Uranium dodecaboride (UB12) has no bandgap: it is a metal. Gadolinium aluminum borate (GdAl3(BO3)4) has a bandgap of 7.08 eV. Bi4B2O9 has a bandgap of 3.02 eV. The bandgap of CeBRh3 is 0 eV, as it is metallic.